Band gap
- LiEuAsS3: 2.0 eV
- InAs0.81P0.19: 0.56 eV
- ZnAs: 0.9 eV
- GaAs0.25Sb0.75: 0.68 eV
- AuPb2: 0 eV
- Nb3Au: 0 eV